What is the energy gap of Hg5Tl7? It has none, as it is a metal. Tl3TaS4 is characterized by an energy gap of about 2.6 eV. The accepted value for the energy gap of Tl2Hg3Te4 is around 0.9 eV. The accepted value for the energy gap of CsTl0.9Cl3 is about 2.5 eV. TlMo6Se8 has an energy gap of 0 eV. It is a metal. Cs2Tl2Cl6 is a semiconductor with an energy gap of 2.5 eV.